BaGa2SiSe6 is a semiconductor with a gap of 2.88 eV.

The conduction band of CuBaSiTe3 lies 1.65 eV above its valence band.

For B4Ir4Tm, the gap is zero.

Ga4B2O9 possesses a gap of 4.46 eV.

With a gap of 3.61 eV, CuBS2 is a wide-gap material.

ThPd2B2C has no gap: it is a metal.

B4.3C is a semiconductor. Its gap is 2.09 eV.

LuRh4B4 is a metal (E_g = 0 eV).

Another example is Bi2ZnOB2O6, with a gap of 3.03 eV.

The accepted value for the gap of Sr2Co(BO3)2 is 3.5 eV.